The conduction band of Rb6Ta4S25 lies 2.35 eV above its valence band. CuTaO3 has a wider bandgap (2.23 eV) than SrTaO2N (2.1 eV). Ta4AlC3 is a metal, with no bandgap. TaSe2 is a metal, with no bandgap. KTaO3 (perovskite) is characterized by a bandgap of 3.57 eV. With a bandgap of about 3.35 eV, Cd2Ta2O7 is a wide-gap material. For TaN, the bandgap is zero. The valence and conduction bands of LiNb0.3Ta0.7O3 are separated by around 4.09 eV. What is the bandgap of SmTaO4? It is 3.68 eV.